Hf3Co(CuS4)2
Band gap: 0.22 eV

AsHfOs
Band gap: 0 eV

NiHf2
Band gap: 0 eV

Hf3Ge2
Band gap: 0 eV